## TiSi2 (Fddd)
Experimental results
elastic constant C11: 320.4 GPa